The band gap of MoC0.5B0.5 is 0 eV, as it is metallic. It takes around 6.2 eV to lift an electron across the band gap of barium borate (BaB2O4). The band gap in KZn2BO3Cl2 amounts to about 6.39 eV. ErNi2B2C is a metallic conductor, and has no band gap.